ScVO4 (I41/amd, powder): Pressure at which the irreversible zircon-to-scheelite transition of ScVO4 begins on increasing hydrostatic pressure, from the first scheelite Raman bands | experimental | value 8.2 GPa
Sn (Im-3m, polycrystal, 295 K): Isothermal bulk modulus (-V dP/dV) of bcc Sn at a pressure of 76 GPa and room temperature, from a Birch-Murnaghan fit referred to 76 GPa of volumes from 76 to 230 GPa | experimental | value 347 GPa
TiC (Fm-3m): Ambient isothermal bulk modulus K0 = -V dP/dV, fitted to the volume compression up to 8.1 GPa with its pressure derivative fixed at 4.0 | experimental | value 268 GPa
BeS (F-43m, powder, 295 K): Pressure at which zinc-blende BeS begins to reappear from the NiAs type on unloading at room temperature (a lower bound on the equilibrium transition pressure) | experimental | value 43 GPa